Reported measurements

- Mn3Ge (P63/mmc): Ferromagnetic saturation moment per Mn atom of bulk Mn3Ge made at high pressure in the cubic L12 (Pm-3m) structure instead of hexagonal P63/mmc (the hexagonal phase is an antiferromagnet with only about 0.007 muB/Mn net): value (experimental) 0.87 muB/Mn